Laboratory data

Researchers measured CaSO4 (Cmcm) and found that its unit cell is a = 6.97 Å, b = 6.24 Å, c = 6.98 Å, 12.65 Å³ per atom.

When C10H14BrO2 (P21/c, 100 K) is measured, the unit cell is 9.72 Å³ per atom.

Researchers measured KCuCl3 (P21/c, 293 K) and found that its unit cell is a = 4.028 Å, b = 13.791 Å, c = 8.733 Å.

When LaCoSi (P4/nmm) is measured, the unit cell is a = 4.083 Å, c = 7.194 Å.

Researchers measured KCuO2 (Cmcm, powder) and found that its unit cell is a = 4.374 Å.

When NbC0.97 (Fm-3m) is measured, the unit cell is a = 4.471 Å.

When BaEu6Si3B6H2O26 (P6mm, 293 K) is measured, the unit cell is a = 10.807 Å, c = 4.73 Å, 10.87 Å³ per atom.

When Fe2.78GeTe2 (P63/mmc, 295 K) is measured, the unit cell is a = 3.956 Å, c = 16.395 Å.

When GaSbO4 (P42/mnm) is measured, the unit cell is c = 3.03 Å.

When YFeO3 (Pnma, powder, orthorhombic perovskite, Pnma setting, 300 K) is measured, the unit cell is a = 5.591 Å, b = 7.605 Å, c = 5.283 Å.

When BaVO3 (Pm-3m, 295 K) is measured, the unit cell is a = 3.943 Å.

When Ti2CuNi (Pmma) is measured, the unit cell is b = 2.92 Å.

When CdAg2GeS4 (Pna21) is measured, the unit cell is a = 13.742 Å, b = 8.037 Å, c = 6.591 Å.

Researchers measured Na2MgB4H20N4 (I41/a, 298 K) and found that its unit cell is a = 9.411 Å, c = 12.713 Å, 9.08 Å³ per atom.

When V9Ru (Im-3m) is measured, the unit cell is a = 3.017 Å.

When Mn2FeMoO6 (R3, 295 K) is measured, the unit cell is a = 5.25 Å, c = 13.835 Å.